Laboratory data

Pb0.94Sn0.06Se0.94Te0.06 (Fm-3m, rocksalt solid solution, optical absorption, 82 K) by measurement -> band gap 0.16 eV